The band-gap energy is 2.39 eV for KAgPSe3, 1.59 eV for Cu6GeWSe8, 1.2 eV for ZrSe2, 1.95 eV for Cd4SiSe6, 0.84 eV for CdTl2Se4 and 1.21 eV for TlInSe2.